Table 5. Band gap of some solids
Material	E_g (eV)
Pb19As26S58	1.59
ScAs	0
KSnAs	0.65
ZnGeAs2	1.15
IrAs2	1.0
SiAs	1.45